Values from experiment

## LiNbO3 (R3c, powder): Fraction of the Cr3+ dopant ions that sit on Nb sites (the other 0.64 sit on Li sites) in near-stoichiometric sol-gel LiNbO3 with 0.1% Cr, from a two-site fit of the photoexcitation spectrum
Measured results
value: 0.36 fraction of Cr ions